Q: What saturation moment per atom has been measured for La2MnNiO6 (P21/c, polycrystal, 5 K)?
A: 0.439 μB.